SrPd2Bi2
Gap: 0 eV

BiSI
Gap: 1.63 eV

TbV2BiO8
Gap: 2.62 eV

BiGaTeO6
Gap: 3.49 eV